CsAu is a semiconductor whose energy gap is 2.5 eV. CsDyZnS₃ has a 3.84 eV energy gap. The energy gap in Cs(SbS₂)₂ amounts to 2.05 eV. For CsIO₃, the energy gap is 4.2 eV. The energy gap in CsNbWO₆ amounts to 3.5 eV. CsHf0.5W1.5O6 is known to have an energy gap of 3.5 eV. With an energy gap of around 2.6 eV, CsCdGdSe₃ is a semiconductor. Cs₂NaScI₆ (E_g = 3.1 eV) is a wide-gap material. It takes approximately 1.63 eV to lift an electron across the energy gap of Cs₂Hg₆S₇. CsCdYSe₃ is characterized by an energy gap of about 2.54 eV.